In the laboratory, CaSn (Cmcm) shows a melting point of 1280 K.